[experimental] Zr (P63/mmc): Ratio of the resistivity of hcp Zr (its maximum, at 1130 K) to that of bcc Zr (its minimum, at 1145 K) across the hcp-to-bcc transformation (above 1 means bcc is lower): value = 1.19 1
[experimental] TiAl (P4/mmm, polycrystal): Axial ratio c/a of the γ-TiAl phase (face-centred tetragonal cell) at room temperature with 5 at.% Nb in place of Ti in a Ti-44Al-0.2B alloy, slightly down from 1.0124 without Nb: value = 1.0116 1
[experimental] NiWO4 (P2/c, powder, monoclinic wolframite): K0': value = 5.5 1
[experimental] Ti (P6/mmm, powder): Pressure derivative dB/dP of the bulk modulus of omega-Ti at room temperature (positive: stiffens under compression), ±0.5, from a third-order Birch-Murnaghan fit to volumes up to 16 GPa with B0 = 138 ± 10 GPa: value = 3.8 1
[experimental] CaMoO4 (I41/a): EPR g factor along the c axis (gz) of an isolated Gd3+ ion (spin S = 7/2) on the Ca site of CaMoO4, dilute limit (0.015 wt% Gd2O3 in the melt): value = 1.9918 1
[experimental] Fe (Fm-3m): Logarithmic volume derivative of the thermal expansion coefficient of fcc (gamma) iron at constant temperature, (d ln alpha / d ln V)_T (the Anderson-Grüneisen parameter), from volumes measured up to 168 kbar and 2000 K; positive means that the expansion coefficient falls as pressure compresses the crystal; uncertainty 0.5: value = 6.5 1
[experimental] NiO (Fm-3m, powder, low-pressure distorted rock salt, 295 K): B' from Birch-Murnaghan fit, (quasi-)hydrostatic data below 208 GPa: value = 4.8 1
[experimental] BaFe2As2 (I4/mmm, powder, tetragonal ThCr2Si2-type, 300 K): B0', third-order Birch-Murnaghan fit over 0-20 GPa: value = 3.9 1
[experimental] MgCl2 (R-3m): ESR g factor (±0.0009) of the paramagnetic trapped-electron centre in γ-irradiated MgCl2, taken to be the F centre (a Cl vacancy holding one electron); a single broad line 50 G wide: value = 2.0009 1
[experimental] WB3 (P63/mmc): Site preference of W vacancies in W-deficient WB3 (refined as W0.86B3): fraction of the W 2b sites (0,0,1/4) that are occupied (1 = no vacancies), while the W 2c sites (1/3,2/3,1/4) are full, so the vacancies sit at random on 2b. From X-ray diffraction, which is insensitive to any boron in the vacated sites: value = 0.725 1
[experimental] Al (Fm-3m, polycrystal, 295 K): Axial ratio c/a of hcp Al formed from fcc Al, at 235 GPa and room temperature (a = 2.266 Å, c = 3.720 Å): value = 1.642 1
[experimental] Ti (P63/mmc): Ratio of the resistivity of bcc (beta) Ti at its minimum (1186 K) to that of hcp (alpha) Ti at its maximum (1151 K), across the hcp to bcc transformation (below 1 means bcc is lower): value = 0.91 1
[experimental] TiN (Fm-3m): Mode Grüneisen parameter, -dln(frequency)/dln(volume), of the Raman band assigned to transverse optical (TO) phonons, on compression up to about 60 GPa (positive: frequency rises with pressure); uncertainty 0.04: value = 0.93 1
[experimental] SiO2 (P42/mnm): Pressure derivative of stishovite's isothermal bulk modulus at zero pressure, K0' = dK/dP (positive: stiffens under compression), from a thermal equation of state fitted with K0 fixed at 302 GPa. Uncertainty 0.09: value = 5.24 1
[experimental] Te2Pd (P-3m1, powder): Pressure derivative dB/dP of the bulk modulus of PdTe2 at room temperature, from a Birch-Murnaghan fit below 8 GPa in methanol-ethanol (zero-pressure modulus 62.9 GPa); positive means stiffening: value = 6.7 1
[experimental] GaP (F-43m): EPR g factor (magnetic moment in Bohr magnetons per unit of spin) of dilute substitutional Fe in GaP in its neutral 3d5 (Fe3+) configuration: value = 2.02 1